Yttrium oxysulphide (Y₂O₂S) has a wider gap (4.7 eV) than Mg₂YVO₆ (2.9 eV). For SrSi₂O₂N₂, the gap is 5.88 eV. Dilead molybdate is a wide-gap material whose gap is approximately 4.25 eV. E_g(Ba₃Sc₂Ag₂Se₂O₅) = 2.58 eV. Cadmium metasilicate (CdSiO₃) has a gap of approximately 5.1 eV.